CsYSiS₄ is a wide-gap material with a forbidden gap of 3.8 eV. E_g(BaHgSnS₄) = 2.77 eV. K₂Hg₆S₇ is a semiconductor whose forbidden gap is approximately 1.51 eV. The forbidden gap in silver antimony sulfide (AgSbS₂) amounts to approximately 1.72 eV. Another example is Li₂SnS₃, with a forbidden gap of around 2.38 eV. LiGaSiS₄ is a wide-gap material whose forbidden gap is about 4.11 eV. Ti₅S is a metal (E_g = 0 eV). The valence and conduction bands of Cu₂HgGeS₄ are separated by about 1.6 eV. Take the forbidden gap of LaS1.86Se0.14 to be about 2.5 eV. The accepted value for the forbidden gap of K₃Ta₂AsS₁₁ is 2.21 eV.